Energy gap
- iron orthovanadate: 2.1 eV
- praseodymium vanadate (PrVO4): 3.06 eV
- potassium vanadium antimonide (KV3Sb5): 0 eV
- PbVO2(SeO3)F: 2.69 eV
- V3Ge2: 0 eV
- thulium vanadate (TmVO4): 3.7 eV